YbSe
Band gap: 1.35 eV

LiInSe2
Band gap: 2.86 eV

CuInS0.8Se1.2
Band gap: 1.09 eV

Pb2V2Se2O11
Band gap: 2.39 eV

K4Hf3Se14
Band gap: 2.02 eV

PbTaSe2
Band gap: 0 eV

PbBi2Se4
Band gap: 0.32 eV

SnS1.25Se0.75
Band gap: 1.71 eV

Al0.08In1.92Se3
Band gap: 1.8 eV

GePb4Se5
Band gap: 0.35 eV